Some typical values of the band gap are 2.41 eV for Cu0.59Ga0.575Ge0.42S2, 4.4 eV for SrGa₂S₄, 2.24 eV for Cu0.675Ga0.62Ge0.365S2 and 5.6 eV for LiGaO₂.